Pr (P63/mmc, 295 K) was studied experimentally, and its elastic constant C11 equals 49.4 GPa. As measured, Sn (I41/amd) is found to have an elastic constant C11 of 73.2 GPa. As measured, Ag3Au (Fm-3m) is found to have an elastic constant C11 of 138.5 GPa. Ni (Fm-3m) was studied experimentally, and its elastic constant C11 equals 254 GPa. As measured, Al1.08Pt2.92 (Pm-3m, 300 K) is found to have an elastic constant C11 of 336 GPa. LiTaO3 (R3c, 296 K) was studied experimentally, and its elastic constant C11 equals 233 GPa. As measured, ZrSiO4 (I41/amd) is found to have an elastic constant C11 of 423.7 GPa. MgAl2O4 (Fd-3m, 295 K) was studied experimentally, and its elastic constant C11 equals 283 GPa. As measured, Ti0.98Ni1.02 (Pm-3m, 295 K) is found to have an elastic constant C11 of 171.5 GPa. As measured, GaN (P63mc, doped, wurtzite, 300 K) is found to have an elastic constant C11 of 360.3 GPa. As measured, Li (Im-3m) is found to have an elastic constant C11 of 13.9 GPa. As measured, CuZn (Pm-3m) is found to have an elastic constant C11 of 129.1 GPa. Zn (P63/mmc, 300 K) was studied experimentally, and its elastic constant C11 equals 163.7 GPa. As measured, Ag (Fm-3m, 300 K) is found to have an elastic constant C11 of 124 GPa. As measured, Mg0.98Mn0.02O2H2 (P-3m1, brucite, trigonal, 300 K) is found to have an elastic constant C11 of 159 GPa. As measured, Fe0.612Ni0.388 (Fm-3m) is found to have an elastic constant C11 of 157 GPa. Dy2Ti2O7 (Fd-3m) was studied experimentally, and its elastic constant C11 equals 346.7 GPa. As measured, MgSiO3 (R-3) is found to have an elastic constant C11 of 457 GPa. As measured, Mn3Ge (P63/mmc, hexagonal) is found to have an elastic constant C11 of 127 GPa. As measured, Ni (Fm-3m, 300 K) is found to have an elastic constant C11 of 248.1 GPa. As measured, GaN (P63mc, wurtzite, 0 K) is found to have an elastic constant C11 of 360.7 GPa. Ag0.98Au0.02 (Fm-3m) was studied experimentally, and its elastic constant C11 equals 123.7 GPa. MoPbO4 (I41/a) was studied experimentally, and its elastic constant C11 equals 109.2 GPa. As measured, W (Im-3m, 295 K) is found to have an elastic constant C11 of 523.5 GPa. Hf (P63/mmc) was studied experimentally, and its elastic constant C11 equals 181 GPa. Cu (Fm-3m, 300 K) was studied experimentally, and its elastic constant C11 equals 168.4 GPa. As measured, Sr(NO3)2 (Pa-3, 293 K) is found to have an elastic constant C11 of 42.55 GPa. As measured, Al0.86Sc0.14N (P63mc) is found to have an elastic constant C11 of 354 GPa. SrF2 (Fm-3m, 300 K) was studied experimentally, and its elastic constant C11 equals 124.6 GPa. KCl (Fm-3m, 300 K) was studied experimentally, and its elastic constant C11 equals 40.32 GPa. CdS (P63mc) was studied experimentally, and its elastic constant C11 equals 84.32 GPa. As measured, YNi2B2C (I4/mmm, 300 K) is found to have an elastic constant C11 of 284 GPa.